The band gap of BaSnO₃ is around 3.1 eV. BaSF is characterized by a band gap of around 2.7 eV. The conduction band of BaBiTe₃ lies 0.26 eV above its valence band. For BaTa₂V₂O₁₁, the band gap is approximately 2.36 eV. It takes 2.1 eV to lift an electron across the band gap of BaPrCuS₃. Ba₃Sc₂Cu₂S₂O₅ (E_g = 3.27 eV) is a wide-gap material.